Eg(Mn₂Ga₂S₅) = 1.58 eV. The energy gap in MnSb₂S₄ amounts to approximately 1.0 eV. How wide is the energy gap in EuMn₂P₂? It's approximately 0.68 eV. Mn₃Pt has an energy gap of 0 eV. It is a metal. Manganese thiogallate's energy gap is approximately 3.47 eV. Manganese(II) metavanadate (MnV₂O₆) is known to have an energy gap of 1.31 eV.